CdIn₂Se₂S₂ is a semiconductor. Its band gap is around 1.95 eV. Cobalt phosphosulfide (CoPS) is characterized by a band gap of around 0.4 eV. La₅Ti₂AgS₅O₇ (E_g = 2.2 eV) is a semiconductor. Ti₂S has no band gap: it is a metal. The valence and conduction bands of CuGa₃S₅ are separated by 2.4 eV. For TaSSe, the band gap is zero. Take the band gap of SrZnSnS₄ to be approximately 2.83 eV. What is the band gap of PbSb₂S₄? It is approximately 1.13 eV. Another example is K₂Zn₃S₄, with a band gap of 3.7 eV. For Li₂TeS₃, E_g = 1.95 eV.